Some typical values of the band gap are 3.87 eV for LiNb0.94Ta0.06O3, 0 eV for PdCrO2, 2.9 eV for Zn2In2O5, 4.95 eV for NaH3(SeO3)2, 2.06 eV for NdFeO3, 3.5 eV for Na2Ti6O13, 2.29 eV for Ni3V2O8, 4.3 eV for Eu2O3, 7.08 eV for GdAl3(BO3)4 and 6.1 eV for SrHfO3.